For CuAl0.5Ga0.5O2, $E_g$ = 2.84 eV.

Copper aluminum telluride (CuAlTe2) is a semiconductor whose band gap is 2.06 eV.

The conduction band of Ca5Al2Sb6 lies 0.5 eV above its valence band.

The band gap of AgIn5S8 (1.8 eV) is narrower than that of Cs2AgBr2I (3.53 eV).

Silver periodate (AgIO4) is a semiconductor. Its band gap is approximately 1.69 eV.

Elemental silver (Ag) has no band gap: it is a metal.

Silver thioantimonite is a semiconductor whose band gap is 1.8 eV.

Another example is silver bismuth selenide (AgBiSe2), with a band gap of about 0.6 eV.

It takes about 3.21 eV to lift an electron across the band gap of silver(I) tungstate (Ag2WO4).